composition & method & optical gap [eV] \\
\hline
YVO4 (I41/amd, at an unstated temperature, by optical absorption, on a single crystal) & experiment & 3.78 \\
CaF2 (Fm-3m, synchrotron normal-incidence reflectance) & experiment & 11.11 \\